Cs2SnCl4.86Br1.14
Bandgap: 4.03 eV

Cs3Bi2Br4.44I4.56
Bandgap: 2.13 eV

cesium europium tribromide (CsEuBr₃)
Bandgap: 2.9 eV

caesium bismuth bromide
Bandgap: 2.54 eV

GdBrH₂
Bandgap: 2.66 eV

potassium bromide (KBr)
Bandgap: 7.4 eV